The gap of MoRe is 0 eV, as it is metallic. Mo3Re is a metallic conductor, and has no gap. Re2Sc is a metallic conductor, and has no gap. $E_g$(ReSi1.75) = 0.15 eV. For Zr5Re24, the gap is zero. Re24Ti5 is metallic, so its gap is 0 eV. Hf5Re24 is a metal ($E_g$ = 0 eV). The gap of rhenium monosilicide (ReSi) is 0 eV, as it is metallic. What is the gap of rubidium? It has none, as it is a metal. $E_g$(RbAgSe4) = 1.58 eV.